What is the band gap of CuGa₃Se₅? It is 1.82 eV.

The band gap of ZnGaTe₂ (1.2 eV) is narrower than that of Ga0.85In0.15Se (1.89 eV).

For Cu2Ga2.4ZnS5.6, $E_g$ = 2.3 eV.

Take the band gap of GaTe0.65Se0.35 to be about 1.8 eV.

How wide is the band gap in Cu1.10Ga1.09Ge0.91S4? It's approximately 2.49 eV.

Ga0.90In0.10Se ($E_g$ = 1.92 eV) is a semiconductor.

UGa₃ is a metal ($E_g$ = 0 eV).

Lu₂CoGa₈ is a metal, with no band gap.

Na₂Ga₂SnS₆ is known to have a band gap of around 2.29 eV.